BaLa2Ti3O10
Forbidden gap: 3.33 eV

LaOs2
Forbidden gap: 0 eV

LaPd2Si2
Forbidden gap: 0 eV

LaOBr
Forbidden gap: 5.35 eV

LaTmS3
Forbidden gap: 1.6 eV

La(CoB)2
Forbidden gap: 0 eV